The conduction band of CeSbSe2O lies around 0.6 eV above its valence band. K2ZnSn2Se6 is known to have a band gap of around 1.71 eV. For CsInSn2Se6, the band gap is about 1.78 eV. NaSbSe2 is characterized by a band gap of about 1.3 eV. Cu3SbSe3 possesses a band gap of 0.95 eV. Hg3Se2Br2 is characterized by a band gap of approximately 2.22 eV. The accepted value for the band gap of BaZnSnSe4 is approximately 1.88 eV. What is the band gap of HgGa2Se4? It is about 1.95 eV. Sr4V2(Se2O7)3 is characterized by a band gap of 2.66 eV. Ga0.6In1.4Se3 has a 2.09 eV band gap.